For Mn2CoGa, the band gap is zero. Take the band gap of Zn0.9Ge0.9Ga0.2N2 to be around 3.05 eV.